| Compound | Gap (eV) |
|---|---|
| Na0.75Cu0.25In5S8 | 1.85 |
| sodium manganese(II) phosphate | 5.18 |